Tl₄PbTe₃
Band gap: 0.19 eV

Ge₈Sb₂Te₁₁
Band gap: 0.58 eV

PbTe
Band gap: 0.31 eV

ZnS0.5Te0.5
Band gap: 2.36 eV